B (β-rhombohedral) possesses a gap of about 1.56 eV. Bi(BO2)3 exhibits a gap of 4.55 eV. LuCo3B2 is a metal, with no gap. YRu2B2C has no gap: it is a metal. V3B2 is a metal (Eg = 0 eV). With a gap of 3.3 eV, boron subphosphide is a wide-gap material.